EuFe2P2
Band gap: 0 eV

HgEuSnS4
Band gap: 2.14 eV

CsEuCl3
Band gap: 2.91 eV

EuCu3Fe4O12
Band gap: 0.12 eV

EuAuSb
Band gap: 0 eV

Eu(ZnAs)2
Band gap: 1.12 eV